Values from experiment

compound	value (lab-measured) [muB per defect]
AlVFe2 (Fm-3m, polycrystal): Effective moment g*sqrt(J(J+1)), with fitted J = 3/2 and g = 1.93, of each dilute native magnetic defect (about 0.0037 per formula unit) in nominally stoichiometric Fe2VAl. The authors attribute the defects to Fe-on-V antisites, probably paired with V-on-Fe antisites; the site was inferred, not observed, and this is not a saturation moment	3.7